YbC6 is metallic, so its band gap is 0 eV.

Rb2PdC2 is known to have a band gap of 2.77 eV.

For ThC, the band gap is zero.

Take the band gap of H4Pb3C4Br4O4 to be about 3.71 eV.